Pt
Energy gap: 0 eV

PtSb
Energy gap: 0 eV